Band gap
- AgCNO: 4.0 eV
- Ga₂Mo₂C: 0 eV
- LuB₂C₂: 0 eV
- LaC₂: 0 eV
- KCdCO₃F: 5.11 eV
- ThC₂: 0 eV
- Ti₃AlC₂: 0 eV
- Nb₂AlC: 0 eV
- Ta₂C: 0 eV
- CoC₂(SN)₂: 3.2 eV